Gd3Sc2Ga3O12 is an insulator with a band gap of 6.4 eV. Bismuth titanium niobate is a wide-gap material. Its band gap is 3.1 eV. Dimanganese trioxide has a 0.45 eV band gap. The conduction band of Ti0.99Sn0.01O2 lies around 3.32 eV above its valence band. How wide is the band gap in CuYO2? It's about 3.5 eV. The accepted value for the band gap of Gd2SeO2 is 3.6 eV.